| Material | $E_g$ (eV) |
|---|---|
| Ca2Sb2O7 | 4.02 |
| Ga0.938In0.062As0.059Sb0.941 | 0.64 |
| KSb | 0.9 |
| CrSbSe3 | 0.7 |
| Sn2SbSe2I3 | 1.22 |
| KSbP2S6 | 2.9 |